What is the energy gap of ytterbium trialuminide? It has none, as it is a metal. Al2CdSe4's energy gap is around 2.95 eV. The accepted value for the energy gap of Mg3Al2Si3O12 is 8.7 eV. What is the energy gap of PrV2Al20? It has none, as it is a metal. Al2Lu has no energy gap: it is a metal. For CeIrAl4Si2, the energy gap is zero.